The band gap is 2.16 eV for K₂Sn₂S₈, 4.0 eV for Li₂SnTeO₆, 2.44 eV for Cs₂SnS₁₄ and 0.21 eV for Sn1.03Te.